| Crystal | E_g (eV) |
|---|---|
| Cs2Ga2S5 | 2.91 |
| Na6Cd7S10 | 2.62 |
| NaLiZnS2 | 3.41 |
| NiPS3 | 1.6 |